The accepted value for the band gap of BiGaTeO₆ is 3.49 eV. It takes around 2.88 eV to lift an electron across the band gap of Cs3Sb0.48Bi1.52Cl9. BiRhO₃ is known to have a band gap of about 1.3 eV. Holmium bismuthide (HoBi) is metallic, so its band gap is 0 eV.